Energy gap
- Pb₃Na: 0 eV
- Pb3.0SBr1.2I2.8: 2.26 eV
- PbHfO₃: 3.4 eV
- UPb₃: 0 eV